Consider LaI3, which has a gap of about 3.3 eV. The gap in La3Sb4Au3 amounts to about 0.15 eV.